Bandgap
- U3F12(H2O): 3.8 eV
- UIr2Si2: 0 eV
- UFe2Si2: 0 eV
- U: 0 eV
- UCu2Si2: 0 eV
- UCu5: 0 eV
- U3Bi4Ni3: 0.1 eV
- UPt4Ir: 0 eV
- UAs: 0 eV
- UPd2Sn: 0 eV